HgSe (F-43m): Largest fraction x of Hg that Mn can replace while Hg1-xMnxSe stays a single-phase zinc-blende solid solution | measured | value 0.38 Mn fraction x